The gap is 0 eV for Ca3Ir4Ge13, 1.16 eV for Ge38Sb8I8, 2.5 eV for Li2ZnGeSe4, 0.8 eV for germanium monoarsenide, 0 eV for CoGeY and 1.95 eV for Na8Mn2(Ge2Se6)2.